| Material | Eg (eV) |
|---|---|
| MgSiO₃ | 8.8 |
| Sr₂TiO₄ | 3.52 |
| Lu₃Ga₅O₁₂ | 5.53 |
| Ca₂GdSbO₆ | 4.7 |
| Sb₄Cl₂O₅ | 3.4 |
| LuPO₄ | 8.27 |
| ScV0.5P0.5O4 | 3.46 |
| Y₂SiO₅ | 6.69 |
| Li₂O | 8.0 |
| Cs₂HgSe₂(H₂O)₂ | 2.4 |